Measured properties

[experimental] C14H18Cl2CrN2 (P-1, 203 K): unit cell = 10.4 Å³ per atom
[experimental] La2MnCoO6 (P21/c, polycrystal): unit cell = a = 5.52 Å, b = 5.49 Å
[experimental] KMnCuS2 (I4/mmm): unit cell = c = 13.3 Å
[experimental] FeP (Pnma, powder, orthorhombic MnP-type, Pnma setting): unit cell = a = 5.2 Å, b = 3.11 Å, c = 5.8 Å
[experimental] K2Cr2Cd(H2O5)2 (P-1): unit cell = a = 5.9 Å, b = 6.45 Å, c = 7.6 Å
[experimental] U3Ni3Sn4 (I-43d, bcc U3Ni3Sn4 structure, 300 K): unit cell = a = 9.35 Å
[experimental] SnPSe3 (P21/c, 293 K): unit cell = a = 6.81 Å, b = 7.68 Å, c = 11.67 Å
[experimental] CH3ON (P-1, 120 K): unit cell = 9.5 Å³ per atom
[experimental] RbH (Fm-3m, powder, 300 K): unit cell = a = 6.05 Å
[experimental] Sm2Ru3Ge5 (P4/mnc, 298 K): unit cell = a = 10.98 Å, c = 5.78 Å
[experimental] UP2H2CO7 (Pbca, 193 K): unit cell = a = 8.62 Å, b = 11.35 Å, c = 13.86 Å, 13.0 Å³ per atom
[experimental] Cr1.06Ni4.94 (Fm-3m): unit cell = a = 3.54 Å